What is the bandgap of Ba₅In₄Te₄S₇? It is 2.13 eV.

The bandgap of Pd1.5Te2 is 0 eV, as it is metallic.

The valence and conduction bands of lithium gallium ditelluride are separated by 2.31 eV.

What is the bandgap of Cd0.908Zn0.092Te? It is 1.56 eV.